Measurements on K2NbAgS4 (Fddd) yield a unit cell of a = 5.913 Å, b = 13.201 Å, c = 22.645 Å, 27.62 Å³ per atom.
Measurements on Ag0.81In0.19 (Fm-3m) yield a unit cell of a = 4.153 Å.
By experiment, one obtains for C6H6N5Br (P21, 298 K) a unit cell of 11.60 Å³ per atom.
By experiment, one obtains for C2H3O (C2/c, 100 K) a unit cell of 8.03 Å³ per atom.
By experiment, one obtains for K2NaInP2 (Ibam) a unit cell of a = 6.649 Å, b = 14.895 Å, c = 6.627 Å, 27.34 Å³ per atom.
Measurements on C9H9NO3 (P-1, 294 K) yield a unit cell of 10.01 Å³ per atom.
By experiment, one obtains for HfGa2 (I41/amd, polycrystal) a unit cell of a = 4.041 Å, c = 25.438 Å.
By experiment, one obtains for GaTa4Se8 (F-43m, 90 K) a unit cell of a = 10.364 Å.
Measurements on Ba4TmRu3O12 (R-3m, powder) yield a unit cell of a = 5.848 Å, c = 28.962 Å.
Measurements on NdAlGe (I41md, powder, LaPtSi-type tetragonal, 300 K) yield a unit cell of a = 4.236 Å, c = 14.657 Å.
Measurements on Tb5C2Br9 (P21/c, 293 K) yield a unit cell of 28.65 Å³ per atom.
Measurements on Cd2H3C2SN3O5 (C2/c, 298 K) yield a unit cell of 11.53 Å³ per atom.
By experiment, one obtains for NdP5O14 (P21/c, 150 K) a unit cell of 12.80 Å³ per atom.
Measurements on Rb2PS3 (P21/c) yield a unit cell of a = 13.538 Å, b = 12.31 Å, c = 8.751 Å.
Measurements on Ca3P2O8 (R-3m) yield a unit cell of a = 5.249 Å, c = 18.674 Å, 11.42 Å³ per atom.
Measurements on CsNdS2 (P63/mmc) yield a unit cell of c = 16.043 Å.